The accepted value for the bandgap of Cu0.55Ag0.4InTe2 is 0.89 eV. The valence and conduction bands of Cu2PHO5 are separated by approximately 3.2 eV. CuTa2O6 is characterized by a bandgap of about 2.4 eV. La5Cu6O4S7 exhibits a bandgap of 2.0 eV. With a bandgap of approximately 1.2 eV, Cu3BiS3 is a semiconductor. Cu2CdSnSe4 is a semiconductor. Its bandgap is 0.94 eV.